The band gap of HoMnO3 (1.35 eV) is narrower than that of CaMnGe2O6 (3.44 eV). Mn2Al3 is metallic, so its band gap is 0 eV. The accepted value for the band gap of MnCd4Te5 is 1.72 eV. The band gap of MnBi is 0 eV, as it is metallic. MnGa2S4 is a wide-gap material with a band gap of 3.47 eV. ErMnO3 possesses a band gap of 1.6 eV. MnAlGe is a metallic conductor, and has no band gap. BaMn2Sb2 is known to have a band gap of approximately 0.41 eV. The band gap in Zn0.9Mn0.1Ga2Se4 amounts to 2.34 eV.